Table 2. Band gap of some solids
Material	$E_g$ (eV)
LuFe2O4	0.5
LuVO4	3.8
MgTa2O6	4.28
Bi2Zr2O7	2.27
SrNb2O6	4.18
BiOBr0.125I0.875	1.75
K2Fe4O7	1.44
Nd2O3	4.6
GaFeO3	2.7
Cu3V2O8	2.0